Table 8. Gap of some solids
Material	$E_g$ (eV)
BeAl2O4	9.0
TiNi2Al	0
Li5AlSe4	3.65
AgAlS2	3.13